NdS has no band gap: it is a metal. For Nb₃Rh, the band gap is zero.